Task: give the experimental result for RbMgPH12O10 (Pmn21, 293 K).
Answer: unit cell a = 6.896 Å, b = 6.191 Å, c = 11.341 Å, 9.68 Å³ per atom

Q: What unit cell has been measured for Zn(ReO4)2 (P-3m1, 295 K)?
A: a = 5.731 Å.

Q: What unit cell has been measured for NiP4H24C6N2O16 (P21/c, 125 K)?
A: 8.15 Å³ per atom.

Q: What unit cell has been measured for GdCuAl3 (I4mm)?
A: a = 4.141 Å, c = 10.623 Å.

Q: What unit cell has been measured for Li2HIO (Pnma)?
A: a = 10.339 Å, b = 5.567 Å, c = 6.643 Å, 19.12 Å³ per atom.

Task: give the experimental result for C13H12N2O2 (P-1, 298 K).
Answer: unit cell a = 6.737 Å, b = 9.515 Å, c = 10.495 Å

Task: give the experimental result for Ca5P3O12F (P63/m).
Answer: unit cell a = 9.387 Å, c = 6.892 Å, 12.52 Å³ per atom

Q: What unit cell has been measured for Ba3BiRu2O9 (C2/c, 293 K)?
A: 15.02 Å³ per atom.

Task: give the experimental result for NaMgH4SO6F (P21/m).
Answer: unit cell 9.78 Å³ per atom

Q: What unit cell has been measured for SiNi2 (Pnma, powder)?
A: b = 3.732 Å.

Q: What unit cell has been measured for Cu3P2H2O9 (C2/c)?
A: 10.33 Å³ per atom.

Task: give the experimental result for Ca2P2H4O9 (P21/c, 291 K).
Answer: unit cell 11.10 Å³ per atom

Q: What unit cell has been measured for SeO2 (P42/mbc, 139 K)?
A: a = 8.322 Å, c = 5.054 Å, 14.58 Å³ per atom.

Task: give the experimental result for C10H10Br4CoN2 (P21/c, 173 K).
Answer: unit cell a = 7.821 Å, b = 20.621 Å, c = 9.692 Å

Task: give the experimental result for LaOsPO (P4/nmm).
Answer: unit cell a = 4.048 Å, c = 8.408 Å

Q: What unit cell has been measured for K2MgCl4 (I4/mmm)?
A: a = 4.94 Å.

Q: What unit cell has been measured for Ba1.98Eu0.02SiO4 (Pnma)?
A: a = 7.5 Å.

Q: What unit cell has been measured for HoB2 (P6/mmm)?
A: a = 3.281 Å, c = 3.813 Å, 11.85 Å³ per atom.

Q: What unit cell has been measured for B2PdO4 (I-42d)?
A: a = 11.672 Å, c = 5.698 Å, 9.24 Å³ per atom.

Q: What unit cell has been measured for C10H4F5O2 (P-1, 203 K)?
A: 11.55 Å³ per atom.

Task: give the experimental result for Er2Ru2O7 (Fd-3m).
Answer: unit cell a = 10.106 Å, 11.73 Å³ per atom

Q: What unit cell has been measured for KCuPO4 (Pbca)?
A: a = 6.742 Å, b = 6.795 Å, c = 17.94 Å, 14.68 Å³ per atom.

Task: give the experimental result for LiTl3Mo2O8 (P63mc, 298 K).
Answer: unit cell a = 6.004 Å, c = 15.819 Å, 17.64 Å³ per atom

Q: What unit cell has been measured for Cu2ZnGeS4 (I-42m)?
A: a = 5.34 Å.

Q: What unit cell has been measured for CuH10C2N2Cl2O2 (P-1, 150 K)?
A: 9.59 Å³ per atom.

Q: What unit cell has been measured for C4H7O2N (P21, 295 K)?
A: 8.71 Å³ per atom.

Q: What unit cell has been measured for NdInCu2 (Fm-3m)?
A: a = 6.736 Å, 19.10 Å³ per atom.

Task: give the experimental result for C14S4I3 (C2/m).
Answer: unit cell 21.17 Å³ per atom

Q: What unit cell has been measured for ZrGeO4 (I41/amd, powder)?
A: a = 6.694 Å, c = 6.265 Å.

Q: What unit cell has been measured for Ba2InBiSe5 (Cmc21, 293 K)?
A: a = 4.328 Å, b = 19.117 Å, c = 13.181 Å, 30.29 Å³ per atom.

Q: What unit cell has been measured for TePb (Fm-3m, 120 K)?
A: a = 6.438 Å, 33.36 Å³ per atom.

Task: give the experimental result for LuTl3 (Pm-3m).
Answer: unit cell a = 4.638 Å, 24.94 Å³ per atom